Measured properties

Au (Fm-3m, 293 K): Young's modulus along <100> (the value itself, not a change) of a single crystal of the Pd-50%Au alloy at 20 C; whether the 50% is by weight or by atoms is not stated by measurement -> value 5.76 1e5 kgf/cm2